Reported measurements

compound, source, unit cell
EuF2 (Fm-3m), experimental, "a = 5.796 Å, 16.23 Å³ per atom"
"CdH16C6N2Cl4 (Pnma, 293 K)", experimental, "a = 7.657 Å, b = 18.782 Å, c = 8.453 Å, 10.48 Å³ per atom"
"C10H10I2N2Pd (C2/m, 293 K)", experimental, 13.68 Å³ per atom
PuPd3 (Pm-3m), experimental, "a = 4.095 Å, 17.17 Å³ per atom"
"CePdAl3 (I4mm, powder)", experimental, "a = 4.344 Å, c = 10.591 Å"
"GaMo4Se8 (Imm2, 35 K)", experimental, "a = 7.157 Å, b = 7.218 Å, c = 10.166 Å, 20.20 Å³ per atom"
"Mg2SiO4 (Pnma, 296 K)", experimental, c = 4.753 Å
"C6H4O3NBr (P21/c, 293 K)", experimental, 12.58 Å³ per atom
"MnS (P63mc, powder)", experimental, "a = 3.979 Å, c = 6.447 Å"
"Cr2P4Pb3O16 (P21/c, 293 K)", experimental, 13.24 Å³ per atom
"MoH14C4S4N2 (P-1, 293 K)", experimental, 11.95 Å³ per atom
"SrPd3O4 (Pm-3n, powder, cubic NaPt3O4 type)", experimental, a = 5.826 Å
Ni2P2O7 (P21/c), experimental, "a = 4.475 Å, c = 5.212 Å"
"CeFeAsO (P4/nmm, powder)", experimental, a = 4 Å
V3Si (Pm-3n), experimental, a = 4.71 Å
"Rb2H2SeCl4O2 (Cmc21, 296 K)", experimental, "a = 10.342 Å, b = 10.124 Å, c = 9.158 Å, 21.79 Å³ per atom"